## Ca10(PO4)6(OH)2 (P63/m, powder, hexagonal apatite)
Experimental results
unit cell: a = 9.423 Å, c = 6.885 Å

## MnCo0.9Fe0.1Si (Pnma, 295 K)
Experimental results
unit cell: a = 5.844 Å, b = 3.697 Å, c = 6.872 Å

## Cs2PtI6 (Fm-3m)
Experimental results
unit cell: a = 11.361 Å, 40.73 Å³ per atom

## BeAl2O4 (Pnma, 298 K)
Experimental results
unit cell: a = 9.396 Å, b = 5.471 Å, c = 4.424 Å, 8.12 Å³ per atom

## CsRe3S4Br2 (P21/c)
Experimental results
unit cell: 26.49 Å³ per atom

## SrHo2CuO5 (Pnma)
Experimental results
unit cell: a = 12.037 Å, b = 5.59 Å, c = 7.102 Å, 13.27 Å³ per atom

## TmAl2.997Cr0.003B4O12 (R32, 300 K)
Experimental results
unit cell: c = 7.214 Å

## MgTe2O5 (Pbcn, 295 K)
Experimental results
unit cell: a = 7.239 Å, b = 10.658 Å, c = 5.988 Å, 14.44 Å³ per atom